Bandgap
- MnTe: 1.3 eV
- Cs2MnP2Se6: 2.19 eV